Consider Ga0.938In0.062As0.059Sb0.941, which has a band gap of around 0.64 eV. What is the band gap of InSb₂Se₄Br? It is 1.35 eV. MnSb₂S₄ has a 1.0 eV band gap. Cobalt diantimonide (CoSb₂) is a narrow-gap material. Its band gap is 0.17 eV. Another example is Pb₁₀Ag₃Sb₁₁S₂₈, with a band gap of 1.39 eV. Consider Ce₃Sb₄Au₃, which has a band gap of 0.07 eV.